With a band gap of about 0.28 eV, Pb0.94Ge0.06Se is a narrow-gap material.

The accepted value for the band gap of PrLuSe₃ is approximately 1.56 eV.

HfS0.51Se1.49 is characterized by a band gap of 1.35 eV.

TbMo₆Se₈ is a metallic conductor, and has no band gap.

Ga₄SnSe₇ is a semiconductor with a band gap of 2.55 eV.

E_g(Pb0.88Ge0.12Se) = 0.28 eV.

Tl₄GeSe₄ (E_g = 1.6 eV) is a semiconductor.

SrZnSiSe₄ is a semiconductor whose band gap is about 1.93 eV.

Take the band gap of Lu₂EuSe₄ to be 1.7 eV.

AgAsSe₂'s band gap is 0.9 eV.